{"formula": "Au (Fm-3m): Enthalpy of mixing of the disordered fcc Au-Pt solid solution at 50 at.% Pt (concentrated, not the dilute limit) and 1400 K, per atom of alloy, relative to solid Au and Pt (positive = endothermic)", "source": "measured", "value [meV/atom]": 38.9}